MgSn(OH)6 possesses an energy gap of 4.09 eV.

How wide is the energy gap in Sn3PO5F? It's 3.62 eV.

E_g(SnO) = 0.7 eV.

Cs2SnAs2Se9 is a semiconductor whose energy gap is 1.45 eV.

In4SnSe4 is characterized by an energy gap of about 1.6 eV.

The energy gap of SnS0.34Se1.66 is about 1.41 eV.

Ag3Sn has no energy gap: it is a metal.

Tl2SnS3 is a semiconductor with an energy gap of about 1.44 eV.

For BaSn3, the energy gap is zero.

What is the energy gap of Sr2SnS5? It is around 2.38 eV.